The band gap of zirconium monoboride is 0 eV, as it is metallic.

What is the band gap of Fe0.17ZrSe2? It is approximately 0.43 eV.

The valence and conduction bands of barium zirconium trisulfide (BaZrS3) are separated by 1.81 eV.

For zirconium ruthenium phosphide, the band gap is zero.

For Ti0.75Zr0.25, the band gap is zero.

CsZr0.5W1.5O6 is a wide-gap material with a band gap of 3.5 eV.

What is the band gap of W2Zr? It has none, as it is a metal.

Pd2ZrAl has a band gap of 0 eV. It is a metal.